The band gap of Bi2TeSe2 is 0.25 eV. MgTe is a wide-gap material. Its band gap is approximately 3.5 eV. Ga2Se0.6Te2.4 has a wider band gap (1.2 eV) than Ag2Te (0.06 eV).